Laboratory data

Ta3Au (Pm-3n) by measurement -> unit cell a = 5.22 Å, 17.78 Å³ per atom
Fe3C (Pnma, 140 K) by measurement -> unit cell a = 5.084 Å, b = 6.743 Å, c = 4.514 Å, 9.67 Å³ per atom
KAl3H6S2O14 (R-3m) by measurement -> unit cell a = 7.02 Å, c = 17.223 Å, 9.42 Å³ per atom
HgCu2SnTe4 (I-42m) by measurement -> unit cell a = 6.19 Å
AsS (P21/c, 293 K) by measurement -> unit cell 24.94 Å³ per atom
Nb2Ni(PbO3)3 (Pm-3m, 295 K) by measurement -> unit cell a = 4.03 Å
RbB(CN)4 (I41/a) by measurement -> unit cell a = 7.135 Å
LiNb0.11Ta0.89O3 (R3c) by measurement -> unit cell a = 5.151 Å, c = 13.776 Å